Gap
- La₃Sb₄Au₃: 0.15 eV
- PdSb₂: 0 eV
- Sb₂Se₃: 1.2 eV
- Cs₃Sb₂Br₉: 2.36 eV
- BaMn₂Sb₂: 0.41 eV
- Cs₄CuSb₂Cl₁₂: 1.0 eV
- Ca₅Ga₂Sb₆: 0.43 eV
- SbI₃(S₈)₃: 2.52 eV
- K₆Sb₁₂O₁₈(SbS₃)₂: 2.25 eV
- SrPt₂Sb₂: 0 eV